Table 6. Band gap of some solids
Material	$E_g$ (eV)
CeMo2Si2C	0
Cu1.96Zn0.99Ge0.28Si0.74Se4	1.86
LaIrSi3	0
IrLaSi2	0
VSi2	0
Lu2SiO5	6.6